For Be0.6Zn0.4O, E_g = 5.01 eV. What is the band gap of TeO3? It is about 3.25 eV.